Take the band gap of C10H8 to be 5.0 eV. C14H10 is characterized by a band gap of 3.9 eV.